composition & method & magnetic order \\
\hline
CrAsRh (P-62m, noncollinear, with k = (1/3, 1/3, 1/2), at 3.5 K, by neutron diffraction, on a powder) & experiment & antiferromagnetic \\